BaZrN₂ possesses a band gap of 1.97 eV. BaHfN₂ exhibits a band gap of 2.17 eV.